Rb2Gd4Cu4S9 (Eg = 1.94 eV) is a semiconductor. The valence and conduction bands of Na0.75Cu0.25In5S8 are separated by 1.85 eV. How wide is the band gap in Rb2TiCu2S4? It's approximately 2.19 eV. How wide is the band gap in Cu3TbS3? It's 1.62 eV. YbCu2Ge2 has no band gap: it is a metal. Sr2GaO3CuSe is characterized by a band gap of 1.86 eV.